Laboratory data

compound & method & value [cm-1 per % strain] \\
\hline
As (Cmce, film, 15.8 nm): Slope of the B2g Raman mode (about 226 cm-1, zigzag vibration) of black arsenic with uniaxial strain along the armchair direction ([001] in Cmce), fitted on the tensile side, 0 to +0.31%. Positive strain is tensile. The points are scattered and the authors call the shift negligible & experiment & 0.02 \\